Table 7. Bandgap of some solids
Material	Eg (eV)
GaAs0.4P0.6	2.1
SrCsFe4As4	0